The valence and conduction bands of Mn3As2H26S8N10 are separated by about 2.46 eV.

V2GeN is a metal ($E_g$ = 0 eV).

C8H6Cl2N2 is a wide-gap material. Its band gap is 3.8 eV.

The valence and conduction bands of Li0.8Zn0.2Ge1.8Ga0.2N3 are separated by approximately 3.54 eV.

The band gap of Mg0.457Mn0.543SiN2 is about 3.6 eV.

The band gap in C18H14N2O2S2 amounts to approximately 2.46 eV.

Dibarium nitride has no band gap: it is a metal.

For copper nitride (Cu3N), the band gap is 1.75 eV.

The band gap is 4.17 eV in cuprous azide (CuN3), against 2.17 eV in BaHfN2.